ZrNi₂Al is a metal, with no band gap.

Zr₃Al is a metal, with no band gap.

BaZr0.96Fe0.04O3 is known to have a band gap of 3.4 eV.

ZrS₂ is a semiconductor whose band gap is approximately 1.68 eV.

Zr2.86N3.52O0.48 has a wider band gap (1.75 eV) than SnZrSe₃ (1.07 eV).

Zr has no band gap: it is a metal.

How wide is the band gap in ZrIrSb? It's 1.9 eV.

Zr₅Si₃ has a band gap of 0 eV. It is a metal.

ZrNiSn is a narrow-gap material. Its band gap is about 0.46 eV.